With a forbidden gap of around 2.0 eV, HgS is a semiconductor. E_g(PbS) = 0.41 eV. Cu2ZnSiS4 exhibits a forbidden gap of around 3.04 eV. Consider LiBa2GaS4, which has a forbidden gap of 3.54 eV. Cd4GeS6 is known to have a forbidden gap of 2.52 eV. It takes 1.88 eV to lift an electron across the forbidden gap of BaHf0.45Zr0.55S3. Cu6PS5Br has a 2.2 eV forbidden gap. AgInS2 (chalcopyrite) has a forbidden gap of around 1.9 eV. Sr2CoGe2S6O is a semiconductor. Its forbidden gap is approximately 2.77 eV. The forbidden gap in Mg2SnS4 amounts to about 2.05 eV.